Cu2BaGeSe4 is known to have a gap of 1.88 eV. The valence and conduction bands of Ba3Si6O12N2 are separated by around 5.25 eV. BaNbO(IO3)5 (E_g = 3.64 eV) is a wide-gap material. Ba1.724H2.447Cl is a wide-gap material. Its gap is 3.1 eV. Ba2Bi3 has no gap: it is a metal. Au5Ba has a gap of 0 eV. It is a metal. For BaO3Os, the gap is zero. BaIn2O4 possesses a gap of about 2.8 eV. Consider Ba2AsSbSe5, which has a gap of approximately 1.43 eV. BaOs4Sb12 has no gap: it is a metal.